The conduction band of K2ZnS2 lies approximately 3.9 eV above its valence band. Going from FeZnMo3O8 to ZnV2O6, the energy gap rises from 1.2 eV to 2.09 eV. Cs3ZnI5 possesses an energy gap of 4.33 eV. Going from ZnBi2O6 to Li2ZnSnSe4, the energy gap rises from 1.8 eV to 2.0 eV.